GdScS3
Band gap: 2.1 eV

Sr2ScO3F
Band gap: 5.38 eV